Some typical values of the forbidden gap are 2.0 eV for LiEuAsS3, 4.32 eV for K2Pb3C3O9F2, 2.35 eV for LaS0.513Se0.487F, 4.15 eV for CsPbCO3F, 0 eV for Hg3TaF6, 2.23 eV for LaFS0.11Se0.89, 9.8 eV for barium lithium fluoride (LiBaF3), 5.0 eV for NaSb3F10, 8.12 eV for NH4Be2BO3F2 and 4.3 eV for K3WO3F3.